The conduction band of Ag2SO3 lies around 3.31 eV above its valence band.

The forbidden gap in Ag3PS4 amounts to around 2.43 eV.

For AgMo6S8, the forbidden gap is zero.

For Ag2Ta4O11, E_g = 3.9 eV.